dicobalt trioxide
Band gap: 1.8 eV

Lu0.5Dy0.5VO4
Band gap: 3.64 eV

KOs₂O₆
Band gap: 0 eV

calcium titanium oxide (CaTiO₃)
Band gap: 3.5 eV

titanium(III) oxide chloride
Band gap: 1.8 eV

Sr₂WO₅
Band gap: 4.0 eV